| Compound | $E_g$ (eV) |
|---|---|
| Ga1.8In0.2O3 | 4.36 |
| Nd4InSbS9 | 2.12 |
| CaPtIn2 | 0 |
| CsInTe2 | 2.16 |